Cs2NaBiCl6 is a wide-gap material with an energy gap of about 3.42 eV.

C8H6Cl2N2 is a wide-gap material. Its energy gap is 3.8 eV.

The conduction band of AgCl lies around 3.2 eV above its valence band.

Another example is CsMgCl3, with an energy gap of 8.5 eV.